Eg(Bi(SbTe₂)₃) = 0.17 eV.

For BiSbYO₄Cl, the band gap is approximately 2.35 eV.

SrGeOS₂ (Eg = 3.9 eV) is a wide-gap material.

It takes approximately 2.08 eV to lift an electron across the band gap of C₁₈H₁₀Cl₂O₂S₂.

CuInS0.4Se1.6 has a 0.99 eV band gap.

How wide is the band gap in zinc sulphide (ZnS)? It's about 3.67 eV.

How wide is the band gap in NaInS1.5Se0.5? It's 2.89 eV.

BaGeOS₂ (Eg = 4.43 eV) is a wide-gap material.

KEuSiS₄ is characterized by a band gap of 1.72 eV.

How wide is the band gap in Cu₆PS₅Br? It's around 2.2 eV.